NdSF's energy gap is 2.6 eV. The energy gap in OsAsS amounts to around 1.3 eV. Cu₂Tl₂SnS₄'s energy gap is 1.4 eV. CuGaS1.5Se0.5 is a semiconductor with an energy gap of 2.29 eV. CaMo₆S₈ is metallic, so its energy gap is 0 eV. Vanadium tetrasulphide has an energy gap of 1.0 eV. Cu₂BaSnSeS₃'s energy gap is about 1.8 eV. Consider Pu₃S₄, which has an energy gap of 0.5 eV. Zinc disulfide is a semiconductor. Its energy gap is 2.7 eV. Cu₃GdS₃ (E_g = 1.62 eV) is a semiconductor.